For Zn0.24Ga0.76N0.76O0.24, E_g = 2.78 eV. What is the band gap of Mn3Ga? It has none, as it is a metal. It takes around 3.94 eV to lift an electron across the band gap of Ga(IO3)3. The band gap of (Al0.17Ga0.83)2O3 is about 4.98 eV. Ga0.832In0.168As0.134Sb0.866 is known to have a band gap of 0.56 eV. Mn2Ga is a metal, with no band gap.